KTaN2 and Mn0.55Zn0.45GeN2 have band gaps of 2.5 and 2.6 eV, respectively. V3PN has no band gap: it is a metal. Consider LiSi2N3, which has a band gap of 6.4 eV.